Q: What unit cell has been measured for ZnCu3BrO6F (P63/mmc, 298 K)?
A: a = 6.676 Å, c = 9.322 Å, 14.99 Å³ per atom.